Reported measurements

- BaZrO3 (Pm-3m, polycrystal): Lowest Ba fraction x at which sintered (Pb1-xBax)ZrO3 is cubic, so the cubic structure survives with 65% of Ba replaced by Pb; with more Pb (Ba fraction 0.20 to 0.30) it is rhombohedral: value (measured) 0.35 Ba fraction x on the A site